RbGeCl₃
Gap: 3.9 eV

Cd₂P₃Cl
Gap: 1.87 eV

PbBiO₂Cl
Gap: 2.55 eV

Cd₄P₂Cl₃
Gap: 2.21 eV

Cs3Bi2Br4.48Cl4.52
Gap: 2.78 eV

CuTe₂Cl
Gap: 1.2 eV